Ca3N2 (Ia-3, 298.15 K) was studied experimentally, and its standard entropy equals 114.9 J/(mol K).
As measured, GaHO2 (Pnma, 298.15 K) is found to have a standard entropy of 51.6 J/(mol K).
As measured, CH4N2S (P21/c, 298.15 K) is found to have a standard entropy of 140.2 J/(mol K).
Co3O4 (Fd-3m, 298.15 K) was studied experimentally, and its standard entropy equals 109.3 J/(mol K).
As measured, Cu12As4S13 (I-43m, 298 K) is found to have a standard entropy of 1050 J/(mol K).
As measured, Li2U(MoO5)2 (P-1, powder, 298.15 K) is found to have a standard entropy of 340 J/(mol K).
As measured, UAs2 (P4/nmm, 298.15 K) is found to have a standard entropy of 123.1 J/(mol K).
As measured, PbSiO3 (P2/c, 298.15 K) is found to have a standard entropy of 109.6 J/(mol K).
Na4UO5 (I4/m, polycrystal, 298.15 K) was studied experimentally, and its standard entropy equals 247.5 J/(mol K).
Cu (Fm-3m, 298.15 K) was studied experimentally, and its standard entropy equals 33.2 J/(mol K).
Ag8SnSe6 (Pmn21, 298 K) was studied experimentally, and its standard entropy equals 695.5 J/(mol K).
Cr2O3 (R-3c, 298.15 K) was studied experimentally, and its standard entropy equals 82.8 J/(mol K).